Consider LaFS0.25Se0.75, which has a band gap of 2.28 eV. For BaCuSeF, $E_g$ = 3.0 eV.